| compound | product of resistivity and mean free path [10⁻¹⁶ Ω m²], lab-measured |
|---|---|
| Al (Fm-3m, Fuchs) | 7.6 |